Reported measurements

formula	unit cell (experimental)
AgSbF6 (Ia-3)	a = 9.8 Å, 14.7 Å³ per atom
La2SeF4 (R-3m)	a = 4.18 Å, c = 23.27 Å
AgIn5Se8 (P-42m, polycrystal)	a = 5.8 Å, c = 11.62 Å
SmZnPO (R-3m)	c = 30.75 Å
Sm2SO2 (P-3m1)	a = 3.89 Å, c = 6.71 Å, 17.6 Å³ per atom
Sm4NiMg (F-43m)	a = 13.87 Å
MgSiN2 (Pna21, powder, 10 K)	a = 5.27 Å, b = 6.47 Å, c = 4.98 Å
AuSe (C2/m, powder)	a = 8.36 Å
S (P21/c)	26.5 Å³ per atom
ZrCuSiP (P4/nmm)	a = 3.57 Å, c = 9.45 Å
TbMn2 (Fd-3m)	a = 7.65 Å, 18.7 Å³ per atom
SbO2 (Pna21)	a = 5.44 Å, b = 4.81 Å, c = 11.76 Å, 12.8 Å³ per atom